InGaZn₉O₁₂
Energy gap: 3.02 eV

CuZn
Energy gap: 0 eV

K₂ZnTe₂
Energy gap: 3.0 eV

zinc nitride fluoride
Energy gap: 2.8 eV